| Material | Eg (eV) |
|---|---|
| RbAgSe4 | 1.58 |
| Cs6Sn2Se4(PSe5)2 | 2.09 |